How wide is the band gap in In1.2Ga0.8HgSe4? It's 1.79 eV.

The conduction band of cesium sodium indium chloride lies around 4.9 eV above its valence band.

Ga0.75In0.25Sb is a semiconductor. Its band gap is about 0.5 eV.

Another example is sodium indate, with a band gap of about 3.9 eV.